Experimental results

According to lab measurements, BeCl2 (I41/acd) has a unit cell of a = 10.595 Å, c = 18.036 Å, 21.09 Å³ per atom. In the laboratory, CaAs2(HO2)4 (P-1) shows a unit cell of a = 8.558 Å, b = 7.697 Å, c = 5.721 Å.